compound & method & value [meV per at.% Mn] \\
\hline
TePb (Fm-3m): Increase of the direct L-point band gap of Pb1-xMnxTe per 1% of Pb replaced by Mn (x up by 0.01), slope estimated from experimental data; positive means the gap widens & experiment & 25 \\